Some typical values of the band gap are 0 eV for Zr5Pt3, 0.16 eV for yttrium platinum antimonide (YPtSb), 0 eV for CePt2In7 and 0 eV for BaPt4Ge12.